For AlPt, the bandgap is zero. ThPt2B2C is a metal, with no bandgap. Mo3Pt is a metal (Eg = 0 eV). What is the bandgap of CePtSi2? It has none, as it is a metal. LaPt3P is a metallic conductor, and has no bandgap. The bandgap of SrPtAs is 0 eV, as it is metallic. Cs2PtCl6 is characterized by a bandgap of around 2.16 eV. Mn3Pt has a bandgap of 0 eV. It is a metal. LaPt4Ge12 is a metallic conductor, and has no bandgap. The bandgap of Ce3PtIn11 is 0 eV, as it is metallic.